Another example is CdBr₂, with a band gap of 4.5 eV. Take the band gap of Rb₂Au₂Cd₂S₄ to be 2.81 eV. CdMoTeO₆'s band gap is 3.59 eV. How wide is the band gap in Zn0.92Cd0.08Se? It's approximately 2.61 eV. The band gap of BaCd₂P₂ is 1.46 eV. CdMo₆S₈ has no band gap: it is a metal.